Sr2CeIrO6
Energy gap: 0.3 eV

CePdAl3
Energy gap: 0 eV